| Material | $E_g$ (eV) |
|---|---|
| Ba2SnSe3F2 | 2.49 |
| SrZnSiSe4 | 1.93 |
| Sr1.31Pb0.69GeSe4 | 1.65 |
| Na0.35K0.65AsSe2 | 2.01 |